| Crystal | Eg (eV) |
|---|---|
| Mn3B4 | 0 |
| B2LuOs | 0 |
| NbRuB | 0 |
| Zn2BHO4 | 5.33 |
| DyNi2B2C | 0 |
| BaC6 | 0 |
| BaSrTa2(NO2)2 | 1.95 |
| Ba2GdSbO6 | 4.46 |
| BaCdGeS4 | 2.58 |
| BaRu4Sb12 | 0 |